Band gap
- Cu₂PbGeS₄: 1.55 eV
- Sr₂SiS₄: 4.35 eV
- Cu1.85Zn0.66Cd0.44SnS4.1: 1.41 eV
- SnMo₆S₆Se₂: 0 eV
- Mo₆S₈Tb: 0 eV
- Pb₁₉As₂₆S₅₈: 1.59 eV
- Fe₂SiS₄: 1.54 eV
- CdAl₂S₄: 4.2 eV
- NaSbS₂: 1.73 eV
- Pb₂P₂S₆: 2.57 eV